For Nd₃WO₆Cl₃, the band gap is approximately 3.66 eV.

LaCoAsO has no band gap: it is a metal.

NaMnPO₄ is characterized by a band gap of about 5.18 eV.

Sr₂V₂O₇ possesses a band gap of 2.97 eV.